Some typical values of the bandgap are 4.56 eV for Y4AlSiNO8, 5.4 eV for Zn2SiO4, 1.4 eV for Cu2Sn0.5Si0.5S3, 2.4 eV for SiSe2, 0.62 eV for Ba3SiO, 0 eV for CaAlSi, 0 eV for CaPtSi3, 3.25 eV for Bi12SiO20, 0 eV for LaFeSiH and 0 eV for CeRuSi3.